compound	value (measured) [1e-7 1/(K GPa)]
Ti (P63/mmc): Change of the volumetric thermal expansion coefficient of hcp α-Ti per GPa of pressure at constant temperature, from a fit to volumes measured up to about 8 GPa and 900 K (negative means the expansion falls under compression)	-8.5
Ti (P63/mmc): Pressure derivative at constant temperature of the volumetric thermal expansion coefficient of hcp (alpha) titanium, from a fit to P-V-T diffraction data up to 8.2 GPa and 900 K; negative means the expansion coefficient falls as pressure rises	-8.5
TiC (Fm-3m, powder): Pressure derivative of the volumetric thermal expansion coefficient of TiC at constant temperature, (dα_V/dP)_T, from a high-temperature Birch-Murnaghan fit (K0' fixed at 4) to P-V-T data up to 8.1 GPa and 300-1273 K; negative means the expansion coefficient falls under compression (uncertainty ±1.14 in the same unit)	-3.62